The band gap in LiCl amounts to about 9.4 eV. Li₅GaSe₄ is known to have a band gap of approximately 3.2 eV. For K0.8Ti1.73Li0.27O4, $E_g$ = 3.79 eV. LiGa₂Rh has a band gap of 0 eV. It is a metal.